For MoAl3, the band gap is zero.

The band gap of molybdenum monoboride (MoB) is 0 eV, as it is metallic.

Sr2CaMoO6 is known to have a band gap of about 2.7 eV.

Sr2MoO4 has a band gap of 0 eV. It is a metal.

What is the band gap of DyMo6S8? It has none, as it is a metal.

Ga2Mo2C is a metal, with no band gap.

The band gap of NbMo6S8 is 0 eV, as it is metallic.

Take the band gap of MoWS4 to be approximately 1.4 eV.

What is the band gap of molybdenum? It has none, as it is a metal.

Mo6I2S6 is a metal (Eg = 0 eV).